CuPd has no forbidden gap: it is a metal.

CuSnCrS4 exhibits a forbidden gap of approximately 0.9 eV.

The accepted value for the forbidden gap of BaCuTeF is around 2.3 eV.

Cs3Sb0.26Bi1.74Cl9 exhibits a forbidden gap of about 2.95 eV.

Cs2Au2Br6 is a semiconductor. Its forbidden gap is around 1.6 eV.

For Cs, the forbidden gap is zero.

CsPbBr2.4Cl0.6 is known to have a forbidden gap of around 2.41 eV.

How wide is the forbidden gap in Cs2BiAgCl6? It's around 2.77 eV.

Another example is Cs2Ga2S5, with a forbidden gap of 2.91 eV.

The valence and conduction bands of Cs2AgBr2I are separated by around 3.53 eV.